Measured properties

compound	value (measured) [A]
Li (Fm-3m, powder, 20 K): Cubic lattice constant a of Li in the bcc structure (Im-3m) at 20 K and ambient pressure	3.4785
KBe2BO3F2 (R32, powder, 295 K): Lattice constant c (hexagonal axes) at 9.7 GPa hydrostatic pressure, down from 18.60 A at ambient pressure	15.43
SnPt3 (Pm-3m, (111) face): Surface buckling of clean, bulk-terminated Pt3Sn(111): outward displacement of the Sn atoms in the outermost plane relative to its Pt atoms (positive is toward the vacuum), about 0.2 A, on a thick crystal	0.2
Bi2TeSe2 (R-3m, powder): Lattice constant a (hexagonal axes) of rhombohedral Bi2Se2Te compressed to 5.5 GPa	4.0833